Experimental results

In the laboratory, Al0.995Fe0.005HO2 (Pnma) shows an elastic constant C23 of 45.5 GPa.